copper monochloride
Band gap: 3.4 eV

rubidium germanium trichloride (RbGeCl3)
Band gap: 3.9 eV

Pb5(VO4)3Cl
Band gap: 2.99 eV

rubidium chloride
Band gap: 8.29 eV

Al2Ag2Bi2S3Cl8
Band gap: 2.2 eV

cesium sodium iron chloride (Cs2NaFeCl6)
Band gap: 2.07 eV

KBa2SnS4Cl
Band gap: 2.3 eV

bismuth chloride oxide (BiOCl)
Band gap: 3.22 eV

Cs2SnCl2.97Br3.03
Band gap: 3.59 eV

CuSe2Cl
Band gap: 1.45 eV